Pb10Ag3Sb11S28
Band gap: 1.39 eV

AgAlP2Se6
Band gap: 2.42 eV

CdAg2(PS3)2
Band gap: 2.49 eV

AgIn(WO4)2
Band gap: 3.12 eV

Ag3AsS3
Band gap: 2.0 eV

AgH3C4IN
Band gap: 2.92 eV